Dy₄O₄Se₃
Bandgap: 1.32 eV

Ti0.95Zr0.05O2
Bandgap: 2.81 eV

MgO
Bandgap: 7.8 eV

SrSnO₃
Bandgap: 4.16 eV

LaAlO₃
Bandgap: 5.6 eV

C₂₄H₂₆N₂O₂S₂
Bandgap: 2.74 eV

Sr3.00N0.97O0.050Bi1.060
Bandgap: 0.89 eV

BaO₃Os
Bandgap: 0 eV

KH₃(SeO₃)₂
Bandgap: 4.88 eV

Cd₂Os₂O₇
Bandgap: 0.08 eV